WO3
Band gap: 2.7 eV

Fe2B2O5
Band gap: 3.6 eV